Q: What direction of the moments has been measured for YbNiSn (Pnma, of the Yb moments, tilted from it by 23°, at 2.5 K, by neutron diffraction, on a single crystal, for Yb)?
A: mostly along the 7.6 Å axis.

Task: give the experimental result for TbMnO3 (Pnma, of the Mn moments, in a cycloid, at 12 K, by neutron diffraction, on a powder, for Mn).
Answer: direction of the moments in the plane of the 5.9 Å and 7.4 Å axes

Task: give the experimental result for LuMnO3 (P63cm, by neutron diffraction).
Answer: direction of the moments in the basal plane

Q: What direction of the moments has been measured for YbMnO3 (Pnma, of the Mn moments, by ⁵⁷Fe Mössbauer spectroscopy, for Mn)?
A: along the 5.8 Å axis.

Task: give the experimental result for NdRhSn (P-62m, on a single crystal).
Answer: direction of the moments along c

Q: What direction of the moments has been measured for PuAs (Fm-3m, by neutron diffraction, on a single crystal)?
A: along [001].

Task: give the experimental result for HoFeO3 (Pnma, of the Fe moments, at 2.5 K, by neutron diffraction, on a single crystal, for Fe).
Answer: direction of the moments along the 7.6 Å axis

Task: give the experimental result for HoRh6Ge4 (P-6m2, at 2 K, by magnetisation, on a single crystal).
Answer: direction of the moments along c

Task: give the experimental result for EuAl2Si2 (P-3m1, from magnetic susceptibility, on a single crystal).
Answer: direction of the moments in the basal plane

Q: What direction of the moments has been measured for TbCrO4 (I41/a, at 2 K, by neutron diffraction, on a powder)?
A: along c.

Q: What direction of the moments has been measured for FePt (P4/mmm, at 276 K, by vibrating-sample magnetometry, on an epitaxial film)?
A: along c.

Task: give the experimental result for ErMnO3 (P63cm, of the Mn moments, for Mn).
Answer: direction of the moments in the basal plane

Q: What direction of the moments has been measured for ErAl3 (R-3m, at 0.4 K, by magnetisation measurements, on a single crystal)?
A: along c.

Task: give the experimental result for NdMg (Pm-3m, on different such axes from site to site, at 10 K, by neutron diffraction, on a single crystal).
Answer: direction of the moments along ⟨110⟩ axes

Q: What direction of the moments has been measured for MnP (Pnma, rotating in a double helix, below about 50 K)?
A: perpendicular to the 5.92 Å axis.

Q: What direction of the moments has been measured for Er2CoGa8 (P4/mmm, of the Er moments, at 2 K, by magnetisation measurements, on a single crystal, for Er)?
A: along [100].

Task: give the experimental result for CeAuSb2 (P4/nmm, just above the Néel temperature, from the magnetic susceptibility, on a single crystal).
Answer: direction of the moments along c

Task: give the experimental result for Cu2Fe2Ge4O13 (P21/m, from the magnetisation's angular dependence, on a single crystal).
Answer: direction of the moments in the plane of the 4.9 Å and 12.1 Å axes, about 45° from the 4.9 Å axis

Task: give the experimental result for LaFeAsO (P4/nmm, in tetragonal axes, though the ordered crystal is orthorhombic, at 9.5 K, by neutron diffraction).
Answer: direction of the moments along [110]

Task: give the experimental result for EuNi2As2 (I4/mmm, of the Eu moments, at 2 K, by neutron diffraction, on a single crystal, for Eu).
Answer: direction of the moments in the basal plane

Q: What direction of the moments has been measured for BaFeF4 (Cmc21)?
A: along the 14.9 Å axis.

Q: What direction of the moments has been measured for LuFeO3 (Pnma)?
A: along the 5.2 Å axis.

Task: give the experimental result for UIrSi3 (I4mm, at 2 K, from magnetisation curves, on a single crystal).
Answer: direction of the moments along c

Q: What direction of the moments has been measured for CeSi2Ag2 (I4/mmm)?
A: along a.